PtSb2's band gap is around 0.1 eV.

The valence and conduction bands of PtS2 are separated by 0.95 eV.

Pt is a metal ($E_g$ = 0 eV).

Pt3In2 is a metal, with no band gap.